Experiment gives KInMo2O8 (Pnma) a unit cell of a = 14.79 Å, b = 5.879 Å, c = 8.729 Å, 15.81 Å³ per atom.